| Material | Bandgap (eV) |
|---|---|
| CdTl2Se4 | 0.84 |
| KHfCuSe3 | 1.3 |